BaGdCuSe3
Band gap: 1.96 eV

RbCuZrS3
Band gap: 1.44 eV

CuBaSiTe3
Band gap: 1.65 eV

UAuCu4
Band gap: 0 eV

BaCuTeF
Band gap: 2.3 eV

CuTeI
Band gap: 1.4 eV